Q: What unit cell has been measured for Tl4HgBr6 (P4/mnc)?
A: a = 8.978 Å, c = 8.812 Å, 32.29 Å³ per atom.

Task: give the experimental result for C4H6N2O4 (P-1, 150 K).
Answer: unit cell a = 5.503 Å, b = 7.058 Å, c = 8.272 Å

Q: What unit cell has been measured for CoH16C5N2Cl4 (P21/c, 293 K)?
A: 11.23 Å³ per atom.

Task: give the experimental result for Rb3NdB6O12 (R32, 300 K).
Answer: unit cell a = 13.524 Å, c = 31.162 Å, 14.96 Å³ per atom

Task: give the experimental result for Na2BiSbSe4 (Fm-3m).
Answer: unit cell a = 5.964 Å

Q: What unit cell has been measured for MnNiSi (Pnma, powder)?
A: a = 5.892 Å.

Q: What unit cell has been measured for InAgS2 (I-42d)?
A: a = 5.876 Å, c = 11.198 Å, 24.16 Å³ per atom.

Q: What unit cell has been measured for Cd(HO)2 (Cm)?
A: b = 10.223 Å.

Q: What unit cell has been measured for CaV2O4 (Pnma)?
A: a = 9.2 Å, b = 3.01 Å, c = 10.66 Å, 10.54 Å³ per atom.

Task: give the experimental result for Cr(B3H8)2 (P-1, 193 K).
Answer: unit cell a = 4.39 Å, b = 5.694 Å, c = 9.023 Å

Task: give the experimental result for BaAgAs (P63/mmc).
Answer: unit cell a = 4.613 Å, c = 8.896 Å, 27.32 Å³ per atom

Task: give the experimental result for TbAgAs2 (Pnma, powder).
Answer: unit cell c = 3.945 Å

Task: give the experimental result for Y2GaCo2 (Immm).
Answer: unit cell a = 4.105 Å, b = 5.382 Å, c = 8.457 Å

Q: What unit cell has been measured for NaMnAsO4 (Pnma)?
A: a = 10.853 Å, b = 6.383 Å, c = 5.157 Å, 12.76 Å³ per atom.

Task: give the experimental result for Ag3AuS2 (P4132).
Answer: unit cell a = 9.72 Å, 19.13 Å³ per atom

Q: What unit cell has been measured for RbNdNb2O7 (Ima2, powder, n=2 Dion-Jacobson layered perovskite, polar orthorhombic I2cm, I2cm setting, 300 K)?
A: a = 5.442 Å, b = 5.43 Å, c = 21.963 Å.

Task: give the experimental result for ZnC2O6N8H10S2 (C2/c, 100 K).
Answer: unit cell 9.92 Å³ per atom

Task: give the experimental result for C3H7O2N (Pna21, 293 K).
Answer: unit cell a = 12.026 Å, b = 6.032 Å, c = 5.829 Å, 8.13 Å³ per atom

Q: What unit cell has been measured for Th2Se5 (Pbcn)?
A: a = 7.922 Å, b = 10.716 Å, c = 7.938 Å, 24.07 Å³ per atom.

Task: give the experimental result for Ga4Bi2O9 (Pnma, 293 K).
Answer: unit cell a = 8.155 Å, b = 11.49 Å, c = 6.966 Å, 10.88 Å³ per atom

Q: What unit cell has been measured for C2H5N3O3 (Cc, 77 K)?
A: a = 9.397 Å, b = 3.673 Å, c = 12.751 Å.

Q: What unit cell has been measured for NaFe(SO4)2 (C2/m)?
A: a = 8.02 Å, b = 5.14 Å, c = 7.18 Å.

Q: What unit cell has been measured for C18H16MnN5O4 (P-1, 296 K)?
A: 9.96 Å³ per atom.

Q: What unit cell has been measured for NaLi2BP2O8 (P-1, 293 K)?
A: 10.50 Å³ per atom.

Task: give the experimental result for Co0.941Ni0.059P3 (Im-3, nanostructure).
Answer: unit cell a = 7.703 Å

Q: What unit cell has been measured for ZnFe1.8Ga0.2O4 (Fd-3m)?
A: a = 8.429 Å.

Task: give the experimental result for C4H4NO (P-1, 293 K).
Answer: unit cell 9.19 Å³ per atom

Q: What unit cell has been measured for Li3Zn2Sn4 (P63/mmc, 293 K)?
A: a = 4.528 Å, c = 22.119 Å, 21.82 Å³ per atom.

Q: What unit cell has been measured for AlCr2Co (F-43m)?
A: a = 5.784 Å.

Task: give the experimental result for Dy2CoSi2 (C2/m).
Answer: unit cell a = 10.395 Å, b = 4.134 Å, c = 9.966 Å

Task: give the experimental result for RbBi2 (Fd-3m, powder, cubic MgCu2-type Laves phase).
Answer: unit cell a = 9.586 Å

Q: What unit cell has been measured for CsNaTiO3 (Cmcm, powder)?
A: a = 6.014 Å.